Zn0.07Cd0.93S
Band gap: 2.5 eV

europium(II) sulfide
Band gap: 1.65 eV